| Compound | Band gap (eV) |
|---|---|
| BaLa2ZnO5 | 4.7 |
| Ca(ZnSb)2 | 0.26 |